What is the band gap of ZrMo2? It has none, as it is a metal. For AgMo6S8, the band gap is zero. MoBe12 has a band gap of 0 eV. It is a metal. Magnesium molybdate (MgMoO4) is a wide-gap material whose band gap is approximately 4.97 eV. For InSbMoO6, Eg = 2.9 eV. KMo6S8 has a band gap of 0 eV. It is a metal. BMo2 is a metal, with no band gap. Manganese has no band gap: it is a metal. It takes 2.34 eV to lift an electron across the band gap of Zn0.9Mn0.1Ga2Se4. Take the band gap of BiMnVO5 to be 1.8 eV.